Rb2Au2I6 has a 1.11 eV energy gap.

AuPb3 is a metal, with no energy gap.

RbAuCl4 is a semiconductor with an energy gap of approximately 2.37 eV.

Zr3Au has an energy gap of 0 eV. It is a metal.

The energy gap of Au2Bi is 0 eV, as it is metallic.

Cs3AuP2Se8 is a semiconductor whose energy gap is approximately 2.24 eV.